Values from experiment

Experiments find that BaFe2Se2O (Pmmn, powder, 2 K) has a unit cell of a = 4.126 Å, b = 9.838 Å, c = 6.701 Å. Experiments find that K3HS2O8 (C2/c, 100 K) has a unit cell of 13.91 Å³ per atom.